| Crystal | E_g (eV) |
|---|---|
| KAgTeS3 | 2.4 |
| potassium fluoride (KF) | 10.8 |
| KHgSbSe3 | 1.85 |
| KBiS2 (alloy) | 1.23 |
| K2Cu2GeS4 | 2.3 |
| K2Au2SnS4 | 2.78 |